Experimental results

By experiment, one obtains for Mn5Fe5(SiC)2 (Cmc21) a unit cell of a = 10.108 Å, b = 7.998 Å, c = 7.546 Å.